Laboratory data

According to lab measurements, CH8O3N5Br (P21/c, 173 K) has a unit cell of 9.94 Å³ per atom.
According to lab measurements, CuFeCoGe2 (Pmma, 295 K) has a unit cell of a = 4.996 Å, b = 3.925 Å, c = 6.723 Å.
According to lab measurements, ErTaO4 (P2/c, powder, 300 K) has a unit cell of b = 5.439 Å.
According to lab measurements, Ba3Cu3Sc4O12 (I4/mcm, powder, tetragonal, 2 K) has a unit cell of a = 11.913 Å, c = 8.404 Å.
According to lab measurements, ZnH4N2O8 (P21/c) has a unit cell of 9.81 Å³ per atom.
According to lab measurements, Zr3AlC2 (P63/mmc) has a unit cell of a = 3.333 Å, c = 19.951 Å.
In the laboratory, CdSe (F-43m, film) shows a unit cell of a = 6.05 Å.
In the laboratory, La2Ti2O7 (P21, powder) shows a unit cell of a = 7.809 Å, b = 5.546 Å, c = 13.014 Å.